The energy gap of Mo6S8Tb is 0 eV, as it is metallic.

KTbSe4 is known to have an energy gap of 1.65 eV.